| Crystal | Bandgap (eV) |
|---|---|
| Li2SrGeS4 | 3.75 |
| SrTb2S4 | 2.88 |
| SrPt3P | 0 |
| Sr2SiS4 | 4.35 |